Laboratory data

formula	elastic constant C44 (experimental) [GPa]
Ca2MgSi2O7 (P-421m, 295 K)	30
ThO2 (Fm-3m, fluorite, 300 K)	79.48
LiBr (Fm-3m)	19.3
TeO2 (P41212)	26.5
NaClO3 (P213, at 298 K, by ultrasonic pulse superposition, on a single crystal)	11.7
K2ClBr (Fm-3m, 300 K)	5.9
Fe0.943O (Fm-3m)	45.9
Pt1.06Rh0.94 (Fm-3m)	136.8